The band gap is 0.8 eV for Ca₃GeO, 12.65 eV for LiCaAlF₆, 3.93 eV for ScCuCa0.05O2, 4.1 eV for CaTe, 1.6 eV for Ca₂ZnN₂ and 1.5 eV for Ca6As1.01Sb0.99N2.